Reported measurements

Measurements on CsSrI3 (Cmcm) yield a unit cell of a = 4.815 Å, b = 15.784 Å, c = 12.378 Å. By experiment, one obtains for Ho2CF2 (P-3m1, powder) a unit cell of a = 3.64 Å, c = 6.32 Å. Measurements on RuC4O4 (P21/c, 293 K) yield a unit cell of 15.82 Å³ per atom. By experiment, one obtains for Zn0.998Pd0.002O (P63mc, nanostructure) a unit cell of a = 3.258 Å, c = 5.242 Å. Measurements on Gd3ReO7 (Cmcm) yield a unit cell of a = 10.593 Å, b = 7.396 Å, c = 7.453 Å, 13.27 Å³ per atom. Measurements on Sb (R-3m, 4 K) yield a unit cell of a = 4.301 Å, c = 11.222 Å, 29.96 Å³ per atom. Measurements on KCdN3O6 (R3) yield a unit cell of a = 7.589 Å, c = 9.129 Å, 13.80 Å³ per atom. Measurements on Ba3Zr2S7 (P42/mnm, 153 K) yield a unit cell of a = 7.056 Å, c = 25.371 Å, 26.32 Å³ per atom.